The bandgap of Cs₂Ga₂Se₅ is about 2.08 eV.

UCoGa has a bandgap of 0 eV. It is a metal.

The valence and conduction bands of Zn0.9Mn0.1Ga2Se4 are separated by 2.34 eV.

Consider Y₃Ga₅O₁₂, which has a bandgap of 6.6 eV.

GaN is known to have a bandgap of 3.4 eV.

The bandgap of Li₅GaSe₄ is 3.2 eV.

Ga0.75In0.25Sb is a semiconductor. Its bandgap is approximately 0.5 eV.

Ga1.04In0.96P2 has a bandgap of approximately 1.9 eV.

The bandgap in Gd₃Sc₂Ga₃O₁₂ amounts to 6.4 eV.

What is the bandgap of YGa₂? It has none, as it is a metal.